Experimental results

## Ga2S3 (Cc, powder): Zero-pressure slope with hydrostatic pressure of the strongest Raman mode, the A'(6) vacancy breathing mode at 235 cm-1 (linear term of a quadratic fit; positive means it stiffens on compression)
Measured results
value: 8 cm-1/GPa

## InN (P63mc, film, 295 K): Linear hydrostatic pressure coefficient dω/dP of the LO Raman band (mixed A1/E1 character, 595 cm-1 at zero pressure, 632.8 nm excitation) of wurtzite InN at room temperature; positive means the band stiffens under compression
Measured results
value: 4.8 cm-1/GPa

## ScVO4 (I41/amd, powder): Pressure coefficient dω/dP of the ν3(Eg) asymmetric V-O stretching Raman mode (856.5 cm-1 at ambient pressure) of zircon-type ScVO4, hydrostatic compression to about 8 GPa; positive means the frequency rises with pressure
Measured results
value: 5.31 cm-1/GPa

## YVO4 (I41/amd): Pressure coefficient dω/dP of the Eg asymmetric V-O stretching Raman mode at 838.8 cm-1 in zircon-type YVO4 under hydrostatic pressure (positive: stiffens on compression)
Measured results
value: 5.46 cm-1/GPa

## Al2O3 (R-3c, powder, corundum): Eg at 750.6 cm-1
Measured results
value: 4.218 cm-1/GPa

## InN (P63mc, film, 295 K): Linear hydrostatic pressure coefficient dω/dP of the E1(TO) mode (476 cm-1 at zero pressure) of wurtzite InN at room temperature; positive means the mode stiffens under compression
Measured results
value: 5.3 cm-1/GPa

## InN (P63mc, film, 295 K): Slope of the A1(TO) zone-centre phonon frequency (450.5 cm-1 at zero pressure) with hydrostatic pressure, linear fit below 8 GPa (positive: stiffens on compression)
Measured results
value: 4.32 cm-1/GPa

## C2H6O6 (P21/c, powder): Pressure slope dν/dP of the lower infrared water O-H stretching mode at 3448 cm-1 in α-oxalic acid dihydrate, from ambient pressure to 2 GPa (phase I); negative means softening under compression
Measured results
value: -36.2 cm-1/GPa

## SiO2 (P3121): Overall isothermal slope of the frequency of the 464 cm-1 A1 Raman mode of alpha-quartz with hydrostatic pressure up to 2.1 GPa, with no significant variation from room temperature upward; positive means the mode stiffens on compression
Measured results
value: 9 cm-1/GPa

## InAs (P63mc, nanostructure, wurtzite): TO (unresolved from E2(high)), linear coefficient
Measured results
value: 3.75 cm-1/GPa

## Fe(IO3)3 (P63, powder): Pressure coefficient near zero pressure of the strongest Raman mode (symmetric I-O stretch, 792 cm-1 at 0.5 GPa) under quasi-hydrostatic compression, not uniaxial stress; negative means the mode softens as pressure rises
Measured results
value: -3.51 cm-1/GPa

## MgTiO3 (R-3, ilmenite, 300 K): Ag(nu1), Ti-O stretch
Measured results
value: 3.43 cm-1/GPa